| Material | $E_g$ (eV) |
|---|---|
| CePtSi | 0 |
| CeRu2Ge2 | 0 |
| CeIr2 | 0 |
| Ce2Sn5 | 0 |
| K4Ce2Ta10O30 | 2.3 |
| CeV2BiO8 | 1.69 |